Sr2FeGe2S6O exhibits a band gap of 2.24 eV.

Ge5Ir3La2 is a metal, with no band gap.

Cu2ZnSn0.3Ge0.7S4 has a 1.98 eV band gap.

GeZr3 is a metal ($E_g$ = 0 eV).

The band gap is 2.64 eV in LiGaGe2Se6, against 1.39 eV in Ag8GeS6.

Pb2Ge(SeO3)4 ($E_g$ = 4.1 eV) is a wide-gap material.

BeGeN2 exhibits a band gap of around 4.9 eV.

ZGP (ZnGeP2) ($E_g$ = 2.2 eV) is a semiconductor.

Mo5Ge3 is a metal, with no band gap.